Table 8. Band gap of some solids
Material	E_g (eV)
GdAlO3	7.08
ErV2BiO8	2.63